WS2 (R3m, film, 1 layer, 6 K): Depth below the conduction band minimum of the lowest empty in-gap level (state I) of an isolated Cr atom substituting W in monolayer WS2, by tunnelling spectroscopy at about 6 K (bias in mV, equal to meV; positive means below the band edge; dilute Cr, about 1e10 per cm2) by measurement -> value 400 mV